How wide is the gap in SrB₆? It's about 1.0 eV.

SrB₄O₇ has a 10.33 eV gap.

It takes 3.52 eV to lift an electron across the gap of Sr₂TiO₄.

Another example is Sr₃Al₂O₆, with a gap of about 6.3 eV.